| Compound | Gap (eV) |
|---|---|
| Tl2CdGeSe4 | 1.71 |
| Li0.2Zn0.8Ge1.2Ga0.8N3 | 3.16 |
| V3Ge2 | 0 |
| Tl2Ge2S5 | 2.6 |
| CeCoGe2 | 0 |
| Ge10Lu5Rh4 | 0 |